Experimental results

composition, source, unit cell
Fe2B (I4/mcm), experimental, a = 5.11 Å
"CuC6O2N10H8 (P21/c, 293 K)", experimental, 9.5 Å³ per atom
"HfN1.20 (Fm-3m, film)", experimental, a = 4.52 Å
Ce2Sb3Pd9 (Cmcm), experimental, "a = 13.77 Å, b = 8.04 Å, c = 9.35 Å, 18.5 Å³ per atom"
"GaTa4Se8 (F-43m, 90 K)", experimental, a = 10.36 Å
"ReB4 (P63/mmc, powder, hexagonal, puckered boron layers linked by B2 dumbbells, 300 K)", experimental, "a = 2.93 Å, c = 10.81 Å"
"CaCO3 (R-3c, calcite)", experimental, "a = 4.99 Å, c = 17.06 Å"
Os2B3 (P63/mmc), experimental, "a = 2.91 Å, c = 12.95 Å"
"AlH14SClO11 (P21/c, 296 K)", experimental, 9.1 Å³ per atom
"Rb2Li2GeO4 (P-1, powder)", experimental, b = 5.75 Å
"C2H4ON2 (C2/c, 100 K)", experimental, 8.6 Å³ per atom
Nb0.936Mn0.213Co1.851 (Fd-3m), experimental, a = 6.76 Å
CuBi0.3Sb0.7S2 (Pnma), experimental, "a = 6.05 Å, b = 3.83 Å, c = 14.52 Å"
"ZnCr2Se4 (Fd-3m, powder, cubic spinel, 50 K)", experimental, a = 10.49 Å
Pb1O1.968 (P42/mnm), experimental, "a = 4.95 Å, c = 3.38 Å"
"Pt (Fm-3m, powder, fcc)", experimental, a = 3.92 Å